Lanthanum cobalt phosphide oxide is a metal, with no band gap.

With a band gap of 2.92 eV, KAg₂PS₄ is a semiconductor.

What is the band gap of HfOsP? It has none, as it is a metal.

Germanium monophosphide (GeP) has a band gap of 0.9 eV.